Band-gap energy
- HgTlS2: 1.28 eV
- Cs2HgSn3Se8: 1.96 eV
- HgMg2: 0 eV
- holmium orthochromite: 3.29 eV